Consider CsPb2Br5, which has a band gap of 3.4 eV. What is the band gap of CsGeB3O7? It is about 5.76 eV. Cs2Tl2Cl6 is a semiconductor with a band gap of around 2.5 eV. Cesium hexabromotellurate is a semiconductor. Its band gap is 2.2 eV. Another example is HoFe0.5Cr0.5O3, with a band gap of approximately 1.94 eV. Take the band gap of erbium chromite (ErCrO3) to be 3.28 eV.